BaCu3GaS4 is a semiconductor with a band gap of 2.2 eV.

Ba2ScTaO6 has a 4.66 eV band gap.

BaCeCuS3 has a band gap of about 1.8 eV.

Take the band gap of Ba2AlSbS5 to be 2.57 eV.

How wide is the band gap in BaMg3SiN4? It's 4.0 eV.

BaSr2Sc2Cu2S2O5 is known to have a band gap of 3.21 eV.